Experimental results

composition	value (measured) [cm-1/GPa]
InN (P63mc, film, wurtzite, 300 K): E2(high), zone centre, linear coefficient	5.1
NaAlSi3O8 (P-1, triclinic feldspar, 300 K): v22, four-membered ring mode, linear slope	4.2
WS2 (P63/mmc, nanostructure, 300 K): Linear pressure coefficient up to 20 GPa of the in-plane Raman E2g mode (360.0 cm-1 at ambient pressure), measured on multiwall WS2 nanotubes rather than a flat crystal and without a pressure medium; positive means the mode hardens with pressure; uncertainty 0.05 cm-1/GPa	1.05
AlN (P63mc, wurtzite, 300 K): E1 LO-TO splitting, uniaxial compression along c	0.57
HfS2 (P-3m1, 1T, 300 K): Eg, linear pressure coefficient	2.33
SiC (P63mc, 4-layer polytype): Shift of the E1(TO) Raman mode (near 797 cm-1) of 4H-SiC per GPa of uniaxial stress along [0001]; tensile stress is positive, so the mode softens in tension and stiffens in compression	-0.43
GeV4S8 (F-43m, cubic lacunar spinel, 300 K): fastest-shifting E Raman mode, region below about 12 GPa	7.1
HfS2 (P-3m1, 1T octahedral, 300 K): Eg, linear coefficient below the first transition	2.14
Cd(GaS2)2 (I-4): Zero-pressure slope dω/dP of the highest E(LO) Raman mode (388 cm-1) under hydrostatic pressure (positive: frequency rises on compression)	4.5
ZrSiTe (P4/nmm): Linear pressure coefficient of the B1g Raman mode (Si atoms moving along c) of ZrSiTe under external pressure from 0 to 10 GPa (pressure, not biaxial strain); positive means the mode hardens on compression	2.9
CdAl2S4 (I-4, 295 K): Linear pressure coefficient dω/dP at zero pressure (quadratic fit) of the E Raman mode at 421.9 cm-1 (TO and LO unresolved); positive means it stiffens under hydrostatic compression	6.78
Al2O3 (R-3c, corundum, 300 K): A1g, linear coefficient	2
MgTiO3 (R-3, powder): Pressure slope of the Ag Raman mode at 487 cm-1 (O-Ti-O bend); the frequency rises on compression, linear fit to 31 GPa at room temperature	4.143
CdCr2O4 (Fd-3m, cubic normal spinel, 300 K): T1u infrared mode (2), second-highest TO mode	3.75